The band gap in Sr2Ni0.2Zn0.8TeO6 amounts to approximately 4.05 eV.

The valence and conduction bands of potassium hexaiodotellurate(IV) are separated by 1.38 eV.

How wide is the band gap in Pb0.8Sn0.2Te? It's 0.2 eV.

Hg2GeTe4 is characterized by a band gap of around 0.4 eV.